Experimental results

CdS (P63mc) by measurement -> elastic constant C66 16 GPa
KClO4 (Pnma) by measurement -> elastic constant C66 11 GPa
Ba2CuGe2O7 (P-421m, 1.4 K) by measurement -> elastic constant C66 34 GPa
Mn2SiO4 (Pnma) by measurement -> elastic constant C66 45 GPa